With a gap of about 1.15 eV, Ga2Se0.3Te2.7 is a semiconductor.

What is the gap of IrTe2? It has none, as it is a metal.